The conduction band of K2Fe4O7 lies approximately 1.44 eV above its valence band. For YFe2SiC, the band gap is zero. Iron carbide is a metal ($E_g$ = 0 eV). The band gap in Cs2FeAgCl6 amounts to around 1.55 eV. $E_g$(Fe10Ti10O35) = 2.5 eV. FeGa2.466Al0.534's band gap is approximately 0.35 eV.